The accepted value for the bandgap of Rb4GeP4S12 is about 3.0 eV. With a bandgap of about 2.77 eV, Rb2PdC2 is a semiconductor. RbOs2O6 is a metallic conductor, and has no bandgap. Rb4GeP4Se12 is characterized by a bandgap of around 2.0 eV. How wide is the bandgap in Rb3Na(MoO4)2? It's around 4.84 eV. Rubidium germanium trichloride is a wide-gap material. Its bandgap is approximately 3.9 eV.